The accepted value for the energy gap of Na₆ZnS₄ is about 3.47 eV. E_g(Mn0.47Zn0.53SiN2) = 3.8 eV. FeZnMo₃O₈ is characterized by an energy gap of about 1.2 eV. The accepted value for the energy gap of MgZn₃Te₄ is 2.4 eV. The accepted value for the energy gap of ZnCN₂ is 4.32 eV. K₂Zn₃Se₄ has a 3.0 eV energy gap.